How wide is the gap in Na2ZnSe2? It's 2.9 eV.

NaInSnS4 is a semiconductor with a gap of around 2.4 eV.

Another example is Pb0.975Na0.025Se0.5S0.25Te0.25, with a gap of about 0.28 eV.

NaSbO3 is a wide-gap material. Its gap is 3.6 eV.

Na2KSb is a semiconductor. Its gap is 1.0 eV.

Na is a metal, with no gap.

NaH3(SeO3)2 is known to have a gap of 4.95 eV.

Na2MoO4 is characterized by a gap of around 4.57 eV.

Na6Pb3(PS4)4 has a wider gap (2.7 eV) than NaOsO3 (0.1 eV).